For TmVO4, Eg = 3.7 eV.

YVO3 is a semiconductor with a gap of approximately 1.7 eV.

GaV is a metal (Eg = 0 eV).

Take the gap of ScV0.1P0.9O4 to be about 4.24 eV.

YVO4 has a 3.7 eV gap.

BaV2SeO8 possesses a gap of 2.13 eV.